Experimental results

Pt1.73Sn2.27Nd (P4/nmm, CaBe2Ge2 type, tetragonal, Pt/Sn mixing on one site, 300 K) by measurement -> unit cell a = 4.546 Å, c = 10.409 Å
Al1.994Fe0.006SiO5 (Pnnm) by measurement -> unit cell a = 7.793 Å
NbBiO4 (Pnna) by measurement -> unit cell a = 5.683 Å, b = 11.717 Å, c = 4.985 Å, 13.83 Å³ per atom
GaSbO4 (P42/mnm) by measurement -> unit cell c = 3.03 Å